Ga0.51In0.49P is a semiconductor with an energy gap of 1.9 eV.

What is the energy gap of LaCoPO? It has none, as it is a metal.

BaSn(PO₄)₂ has an energy gap of approximately 3.65 eV.

Rb₂InP₂S₇ is known to have an energy gap of around 3.23 eV.